| Crystal | E_g (eV) |
|---|---|
| Sr2Ni0.2Zn0.8TeO6 | 4.05 |
| Sr₂ZnCu₂(SeO)₂ | 2.16 |
| SrEr₂S₄ | 3.54 |
| SrNi₂P₂ | 0 |
| tristrontium aluminate | 6.3 |
| strontium aluminate (SrAl₂O₄) | 6.5 |
| strontium | 0 |
| Sr₂V₂Se₃O₁₃ | 2.96 |
| SrP₂ | 1.3 |
| SrPd₂Bi₂ | 0 |